| Crystal | Band gap (eV) |
|---|---|
| ErNi₂B₂C | 0 |
| ErB₄Rh₄ | 0 |